[measured] TiN (Fm-3m, film): Heat released (positive = exothermic) when rock-salt Ti0.45Al0.55N, TiN with 55% of its Ti replaced by Al, decomposes into rock-salt TiN and wurtzite AlN on heating to 1500 degC. It is the area under the whole DSC curve, so it also includes defect recovery, grain growth and some nitrogen loss; the source does not say whether the mole is of formula units or atoms: value = 35.3 kJ/mol